CsMg0.25W1.75O6 (E_g = 3.5 eV) is a wide-gap material. CsInTe2 has a 2.16 eV band gap. Cs2AgF4 is a semiconductor with a band gap of 2.2 eV. Cs3(Sb0.43Bi0.57)2Br9 exhibits a band gap of around 2.11 eV. Going from Cr2S3 to Cr2O3, the band gap rises from 0.9 eV to 3.4 eV. It takes 1.2 eV to lift an electron across the band gap of CrI3. For Co2CrAl, the band gap is zero. Cr2N is metallic, so its band gap is 0 eV. NiCr2O4 exhibits a band gap of 1.8 eV.